TaIrSn is known to have a forbidden gap of about 2.4 eV.

CaIrO3 is characterized by a forbidden gap of approximately 0.34 eV.

CeIrIn5 is a metal, with no forbidden gap.

ThIrSi has a forbidden gap of 0 eV. It is a metal.

IrSb2 exhibits a forbidden gap of about 0.98 eV.

Y3Ir is a metal (Eg = 0 eV).

Ir3Y has no forbidden gap: it is a metal.

UIr2Zn20 has no forbidden gap: it is a metal.

What is the forbidden gap of Be5Ir? It has none, as it is a metal.

Ir6In32S21 is a semiconductor whose forbidden gap is 1.48 eV.